LiTaO3
Band gap: 4.7 eV

K3Ta2S11
Band gap: 2.21 eV

Ta7Fe3B8
Band gap: 0 eV

GaTaO4
Band gap: 4.61 eV